Measured properties

composition	ordered moment (experimental) [μB]
HfFe6Ge6 (P6/mmm, at a low temperature, by neutron diffraction, on a powder, for Fe)	1.9
CrFeAs (P-62m, for Cr, 2.5 K)	1.11
Tb3Co11B4 (P6/mmm, for Co)	1.3
DyMn2O5 (Pbam, orthorhombic Pbam (weakly distorted to Pm), LT commensurate magnetic phase, for Mn, 2 K)	2.97
Ba4O10Ru3 (Cmce, roughly, the largest, on the Ru at the trimers' ends, for Ru)	1
ErP (Fm-3m, powder, for Er)	5.7
TbMn6Ge6 (P6/mmm, for Tb, 2 K)	8.43
CePt3Si (P4mm, tetragonal noncentrosymmetric, for Ce)	0.17